HgBi2S4 has a 1.41 eV band gap. YHg3 has a band gap of 0 eV. It is a metal. HgGa2S4 (Eg = 2.84 eV) is a semiconductor. What is the band gap of K2HgSnSe4? It is about 2.01 eV. The band gap of Cd4HgTe5 is 1.05 eV. Hg2Mg is a metal (Eg = 0 eV).